Measured properties

- C5H8O2NF (P212121, 100 K): unit cell (measured) a = 7.65 Å, b = 8.41 Å, c = 8.63 Å, 8.2 Å³ per atom